Ru (P63/mmc, film): Mean volume per Fe atom in the hexagonal close-packed Fe layers of epitaxial Fe/Ru superlattices, the Fe being pseudomorphic on Ru (from superlattices grown on (0001) and (11-22) Ru) by measurement -> value 12.8 A^3 per Fe atom